Values from experiment

## Tm2O2Se (P-3m1, 100 K)
Experimental results
unit cell: c = 6.71 Å

## Hf2SeB (P63/mmc)
Experimental results
unit cell: c = 12.48 Å

## GdVO4 (I41/amd, powder, tetragonal zircon)
Experimental results
unit cell: a = 7.21 Å, c = 6.36 Å

## LaBN2 (P-1)
Experimental results
unit cell: 12.6 Å³ per atom